ScCu is metallic, so its band gap is 0 eV. The conduction band of Ag₃CuS₂ lies approximately 1.05 eV above its valence band. The band gap of Cu₂SiS₃ is 2.56 eV. Take the band gap of Cu₃HoS₃ to be about 1.65 eV. LaCu₂Si₂ is a metal, with no band gap. For CuLaPbS₃, the band gap is approximately 1.5 eV. The valence and conduction bands of CuGe₂P₃ are separated by 0.9 eV. Cu₃NaSn₂O₆ exhibits a band gap of 2.2 eV. Ti0.96Cu0.04O2's band gap is 3.06 eV. The accepted value for the band gap of MnCu₂GeSe₄ is 1.48 eV.